[experimental] CuH5C5IBrN2 (P21/c, 180 K): unit cell = 13.26 Å³ per atom
[experimental] BH3Pb7C3O16 (P63mc, 298 K): unit cell = a = 10.519 Å, c = 8.9 Å, 14.21 Å³ per atom
[experimental] C20H16 (P21/c, 173 K): unit cell = a = 5.708 Å, b = 9.068 Å, c = 14.421 Å
[experimental] KPrGeSe4 (P21, 298 K): unit cell = a = 6.828 Å, b = 7.011 Å, c = 8.987 Å
[experimental] CeAu2Bi (P63/mmc, hexagonal P63/mmc, 296 K): unit cell = a = 4.887 Å, c = 9.375 Å
[experimental] LaTiGe (P4/nmm, powder): unit cell = a = 4.17 Å, c = 8.09 Å
[experimental] KZnF3 (Pm-3m): unit cell = a = 4.055 Å
[experimental] C15H17 (P-1, 296 K): unit cell = 9.24 Å³ per atom
[experimental] CdPtF6 (R-3): unit cell = a = 5.116 Å
[experimental] C3H4O2 (P1, 293 K): unit cell = 9.21 Å³ per atom
[experimental] K3SbS4 (Cmc21): unit cell = a = 10.712 Å, b = 11.289 Å, c = 7.705 Å, 29.12 Å³ per atom
[experimental] Ta0.9W0.1Se2 (R3m, 3-layer polytype): unit cell = c = 19.186 Å
[experimental] MnGeCoRu (Fm-3m, 295 K): unit cell = a = 5.88 Å
[experimental] AlH12C4N (P21/c, 293 K): unit cell = 9.71 Å³ per atom
[experimental] RbFeF4 (Pbcm): unit cell = a = 6.279 Å, b = 7.632 Å, c = 7.665 Å, 15.30 Å³ per atom
[experimental] Na2MnO2F (Fm-3m): unit cell = a = 4.5 Å
[experimental] PtTe2 (P-3m1, trigonal 1T (CdI2 type)): unit cell = a = 4.025 Å, c = 5.224 Å
[experimental] Li3P (P63/mmc, powder, 293 K): unit cell = a = 4.254 Å
[experimental] Ti1.02Cr1.98 (Fd-3m): unit cell = a = 6.939 Å
[experimental] Na3BN2 (P21/c, powder): unit cell = a = 5.724 Å, b = 7.944 Å, c = 7.893 Å
[experimental] K3VO8 (I-42m, powder): unit cell = c = 7.73 Å
[experimental] K2ZrSi3O9 (P63/m): unit cell = a = 6.893 Å, c = 10.172 Å, 13.95 Å³ per atom
[experimental] SrRu0.4Mn0.6O3 (I4/mcm, 290 K): unit cell = a = 5.447 Å, c = 7.869 Å
[experimental] EuGeS3 (P-1): unit cell = a = 8.389 Å